C2RhU2 is metallic, so its band gap is 0 eV.

What is the band gap of UTeO? It has none, as it is a metal.

USbTe is a metallic conductor, and has no band gap.

U2Pt2In has no band gap: it is a metal.